| Material | E_g (eV) |
|---|---|
| AgIn5S8 | 1.8 |
| silver chromite (AgCrO2) | 1.68 |
| AgTlS2 | 1.1 |
| PrAg2In | 0 |
| Ag8SiSe6 | 0.97 |
| CsZnAgS2 | 2.12 |